For UIr2Zn20, the band gap is zero. Y2Ir2O7 is characterized by a band gap of 0.4 eV.